| Compound | $E_g$ (eV) |
|---|---|
| TaON (P21/c) | 2.4 |
| YbV2BiO8 | 2.6 |